Laboratory data

- Yb3ScAl12 (Pm-3m, load 1.96 N): Vickers hardness (measured) 2.54 GPa
- Tl9.4Sm0.6Te6 (I4/mcm, load 0.196 N): Vickers hardness (measured) 1.15 GPa
- GeTe (R3m): Vickers hardness (measured) 1.2 GPa
- W0.055Mo0.945 (Im-3m, load 9.81 N, 300 K): Vickers hardness (measured) 1.76 GPa
- MoB2 (P6/mmm): Vickers hardness (measured) 15.2 GPa
- AuAgTe4 (P2/c, load 0.98 N): Vickers hardness (measured) 1.51 GPa
- ZrCo2Sn (Fm-3m, polycrystal, 100% dense, load 4.9 N): Vickers hardness (measured) 8.86 GPa
- PtBi1.4Sb0.6 (Pa-3, load 0.245 N): Vickers hardness (measured) 4.93 GPa
- MgB12 (Pnma): Vickers hardness (measured) 23.1 GPa
- NiSi (Pnma): Vickers hardness (measured) 4 GPa
- Nb0.79Mo0.21 (Im-3m, load 9.81 N, 300 K): Vickers hardness (measured) 2.54 GPa
- PbSe (Fm-3m, load 0.98 N): Vickers hardness (measured) 0.667 GPa